When NbB1.99 (P6/mmm, 300 K) is measured, the unit cell is a = 3.11 Å, c = 3.27 Å. Researchers measured C16H10CoN12 (C2/m, 293 K) and found that its unit cell is 11.8 Å³ per atom. Researchers measured Pr3Cu4Sn4 (Immm, powder) and found that its unit cell is a = 4.57 Å, b = 6.98 Å, c = 15 Å. When BaTi0.8Ru0.2O3 (P63/mmc, 6-layer polytype) is measured, the unit cell is a = 5.73 Å, c = 14.01 Å. When Na3OBr (Pm-3m, powder, 295 K) is measured, the unit cell is a = 4.57 Å. Researchers measured GaSe (P-6m2, 295 K) and found that its unit cell is c = 15.95 Å. When K3EuP2O8 (P21/m) is measured, the unit cell is 14.1 Å³ per atom. When Cs3Fe2F9 (P63/mmc) is measured, the unit cell is a = 6.35 Å, c = 14.8 Å, 18.4 Å³ per atom. When YSb2O4Cl (P4212) is measured, the unit cell is a = 7.74 Å, c = 8.79 Å. Researchers measured AuSe (C2/m) and found that its unit cell is a = 8.36 Å, b = 3.66 Å, c = 6.26 Å. Researchers measured SrIn2S4 (Fddd) and found that its unit cell is a = 13.02 Å, b = 20.9 Å, c = 21.12 Å, 25.7 Å³ per atom. When SmCo9Si2 (I41/amd) is measured, the unit cell is a = 9.75 Å, c = 6.3 Å, 12.5 Å³ per atom.